The band gap in Eu2CuO4 amounts to approximately 1.7 eV.

EuCo2P2 has no band gap: it is a metal.